Energy gap
- CoTa₂O₆: 3.22 eV
- BaSrTa₂(NO₂)₂: 1.95 eV
- Li₂SrTa₂O₇: 3.9 eV
- Ti0.2Ta0.8S2: 0 eV
- GaTaO₄: 4.61 eV
- K₃Ta₃Si₂O₁₃: 4.1 eV